{"formula": "Mn3Ga (P63/mmc, film, 40 nm, (0001) face, 300 K): Net spontaneous (weak ferromagnetic) moment per Mn, not the sublattice moment, of a 40 nm (0001) film of antiferromagnetic hexagonal Mn3Ga at 300 K, field along c; several times the few thousandths of a muB per Mn expected for bulk. One thickness only; the authors suggest disorder and strain as causes", "source": "measured", "value [muB/Mn]": 0.016}